Cu2FeSnS4
Gap: 1.5 eV

FeS
Gap: 0.1 eV

LaFeSiH
Gap: 0 eV

FePd3
Gap: 0 eV

Fe3Se4
Gap: 0 eV

CeFe2Ge2
Gap: 0 eV

Cs2NaFeCl6
Gap: 2.07 eV

FeAsSe
Gap: 0.6 eV

FePS
Gap: 0.25 eV

Zr2Fe
Gap: 0 eV